Experimental results

[measured] GdScO3 (Pnma): elastic constant C22 = 248 GPa
[measured] Na0.968Ca0.032Al0.968Mg0.032Si2O6 (C2/c): elastic constant C22 = 247 GPa